Table 6. Band gap of some solids
Material	E_g (eV)
arsenic	0.3
KHgAs	0.14
Ca6As1.01Sb0.99N2	1.5
InAs0.81P0.19	0.56
RhAsSb	0.4
V₃As	0